How wide is the band gap in BaBi4Ti4O15? It's 3.3 eV. SrTiO3 exhibits a band gap of approximately 3.2 eV. The band gap of PtTi3 is 0 eV, as it is metallic. Co0.3333TiS2 has a band gap of 0 eV. It is a metal. $E_g$(Sr2TiO4) = 3.52 eV. $E_g$(Bi4Ti3O12) = 3.1 eV.